| Crystal | Band gap (eV) |
|---|---|
| C24H56BiI9N4 | 1.58 |
| Cs3Bi1.6Sb0.4Br9 | 2.52 |
| TlBiS2 | 0.4 |
| Bi2TeSe2 | 0.25 |
| Cs3Bi0.4Sb1.6Br9 | 2.47 |
| Bi2ZnOB2O6 | 3.03 |